It takes approximately 2.7 eV to lift an electron across the band gap of Hg3Te2Br2.

The valence and conduction bands of CsHgBr3 are separated by 3.0 eV.

HgMg3 is a metal (Eg = 0 eV).

The conduction band of HgGa2Se4 lies approximately 1.95 eV above its valence band.

The band gap of Hg3NbF6 is 0 eV, as it is metallic.

How wide is the band gap in HgGa2S4? It's approximately 2.84 eV.

Another example is Hg3Te2UCl6, with a band gap of 2.6 eV.

HgBi2S4's band gap is about 1.41 eV.

Ag2HgSnS4 is a semiconductor with a band gap of 1.38 eV.

Eg(HgTlS2) = 1.28 eV.